Laboratory data

formula & method & unit cell \\
\hline
BaBi12Mo5O34 (P2/c, 298 K) & experiment & 15.81 Å³ per atom \\